The band gap is 0.6 eV for AgSb0.3Bi2.7S5, 1.86 eV for Ag0.5Ga0.5Ge0.5Se2, 2.05 eV for RbZnAgS2, 0 eV for Ag4Ge, 3.0 eV for AgI (wurtzite), 3.08 eV for AgLu(MoO4)2, 1.7 eV for AgBi(PS3)2, 0.23 eV for AgFeSe2, 3.12 eV for Ag2ZrF2(SeO3)2 and 0.9 eV for AgAsSe2.